Values from experiment

Rb2Sb4S7 (P21/c) | experimental | unit cell 28.4 Å³ per atom
CrBiO3 (C2/c, 7 K) | experimental | unit cell 11.8 Å³ per atom
Bi2TeI (C2/m, powder, monoclinic layered) | experimental | unit cell a = 7.58 Å, b = 4.38 Å, c = 17.74 Å
GaBPbO4 (Pnma, 299 K) | experimental | unit cell a = 6.99 Å, b = 5.89 Å, c = 8.25 Å, 12.1 Å³ per atom
Si0.29Ge0.71 (Ia-3) | experimental | unit cell a = 6.84 Å
AgVO3 (C2/c) | experimental | unit cell a = 10.44 Å, b = 9.9 Å, c = 5.53 Å
BaCuAs (P63/mmc) | experimental | unit cell c = 9.07 Å
Ti0.98Nb0.02O2 (P42/mnm) | experimental | unit cell a = 4.6 Å, c = 2.96 Å
LiAl0.43Fe0.57Si2O6 (C2/c, 295 K) | experimental | unit cell a = 9.56 Å, b = 8.51 Å, c = 5.26 Å
RbLiCrO4 (P31c, 293 K) | experimental | unit cell a = 5.4 Å, c = 9.18 Å
EuCuMo2O8 (Pbca) | experimental | unit cell a = 9.78 Å, b = 14.67 Å, c = 10.29 Å, 15.4 Å³ per atom
Li3V2BP4H2O17 (P21/c, 295 K) | experimental | unit cell 10.3 Å³ per atom